Copper diphosphide has a band gap of 1.55 eV.

Eu(CdP)2 is known to have a band gap of 1.23 eV.

The conduction band of CeZn3P3 lies about 0.37 eV above its valence band.

CuPS3 has a wider band gap (2.2 eV) than NaSnP (0.95 eV).

Consider Mg2PN3, which has a band gap of around 5.0 eV.